Values from experiment

## MgB2 (P6/mmm, powder): Approximate equilibrium solubility limit of carbon on the boron site of MgB2, as x in Mg(B1-xCx)2, at 1200 degC and 1 atm; excess carbon precipitates as MgB2C2
Measured results
value: 0.07 fraction of B sites